Experimental results

[measured] NaCu3V4O12 (Im-3, polycrystal): unit cell = a = 7.253 Å
[measured] C20H20F6PS12 (P-1, 100 K): unit cell = 12.56 Å³ per atom
[measured] In0.244Sn0.592Pd3.168 (I4/mmm): unit cell = a = 4.074 Å, c = 7.478 Å
[measured] NaTiSi2O6 (C2/c, 298 K): unit cell = 10.95 Å³ per atom
[measured] BaTi0.875Nb0.125O3 (Pm-3m, cubic perovskite (average structure), 15 K): unit cell = a = 4.008 Å
[measured] RbScO2 (P63/mmc): unit cell = a = 3.251 Å, c = 12.786 Å, 14.63 Å³ per atom
[measured] Sc3InB (Pm-3m): unit cell = a = 4.56 Å
[measured] Na0.467K0.467Li0.066NbO3 (P4mm, tetragonal perovskite): unit cell = a = 3.962 Å
[measured] Dy2Ni2Ga (Immm, polycrystal): unit cell = b = 5.35 Å
[measured] AgH5C4N2 (P21/c, 150 K): unit cell = 10.42 Å³ per atom
[measured] GdP2H9O10 (Pnna): unit cell = a = 9.927 Å, b = 11.588 Å, c = 7.22 Å, 9.44 Å³ per atom
[measured] HoClO (P4/nmm): unit cell = a = 3.893 Å, c = 6.602 Å, 16.68 Å³ per atom
[measured] ZnPH12C6NO5 (P21/c, 295 K): unit cell = 9.44 Å³ per atom
[measured] Ca0.147Sr0.853CO3 (Pnma): unit cell = a = 5.99 Å, b = 5.091 Å, c = 8.352 Å
[measured] Bi0.88Sb0.12 (R-3m): unit cell = a = 4.536 Å, c = 11.841 Å
[measured] DyFe4Cu3O12 (Pn-3, 100 K): unit cell = a = 7.297 Å, 9.71 Å³ per atom
[measured] LuH2 (Fm-3m, powder): unit cell = a = 5.038 Å
[measured] Sr3TiCoO6.62 (I4/mmm): unit cell = a = 3.868 Å, c = 20.235 Å
[measured] Cs3Cu20Te13 (Fm-3, 293 K): unit cell = a = 14.756 Å, 22.31 Å³ per atom
[measured] K7CaGd2B15O30 (R32, 296 K): unit cell = a = 13.31 Å, c = 15.005 Å, 13.95 Å³ per atom
[measured] Te2AuCl (Cmcm): unit cell = a = 4.02 Å, b = 11.867 Å, c = 8.773 Å, 26.16 Å³ per atom
[measured] Mn2.95Ga0.75Si0.25 (P63/mmc): unit cell = a = 5.35 Å, c = 4.313 Å
[measured] TiRh (P4/mmm): unit cell = a = 2.951 Å, c = 3.354 Å, 14.60 Å³ per atom
[measured] EuCo2As2 (I4/mmm, powder, tetragonal ThCr2Si2-type, 300 K): unit cell = c = 11.101 Å